For hafnium disulphide (HfS₂), the bandgap is about 1.96 eV. Cs₂Ag₂SnS₄ is a semiconductor whose bandgap is 2.72 eV. In₄S₅ ($E_g$ = 0.9 eV) is a semiconductor. The valence and conduction bands of AsSBr are separated by about 2.5 eV. Going from CrAg(PS₃)₂ to RuS1.96, the bandgap rises from 1.32 eV to 1.38 eV. How wide is the bandgap in CsHfCuS₃? It's around 1.7 eV. For CuLa₃GeS₇, the bandgap is approximately 2.57 eV. It takes about 0.27 eV to lift an electron across the bandgap of nickel disulphide (NiS₂). NaZrCuS₃ exhibits a bandgap of about 1.4 eV.